Table 2. Band gap of some solids
Material	Eg (eV)
Zn0.9Mn0.1Ga2Se4	2.34
Ca3Mn2O7	1.29
Mn0.55Zn0.45GeN2	2.6
manganese(II) fluoride (MnF2)	9.0
Mn2Ga	0
TbMn2O5	1.4